formula	Young's modulus (measured) [GPa]
In0.96Ag3.04 (P63/mmc, 303 K)	82
TiN0.98 (Fm-3m)	432
Cu2Ga0.05Ge0.95Se3 (Imm2, 295 K)	57
Lu3Al5O12 (Ia-3d)	287
NaAgGa6Te10 (R32, 95% dense, 295 K)	33
TiSi (Pnma, polycrystal)	264
VN (Fm-3m)	393
Np (Pnma, polycrystal, 298 K)	200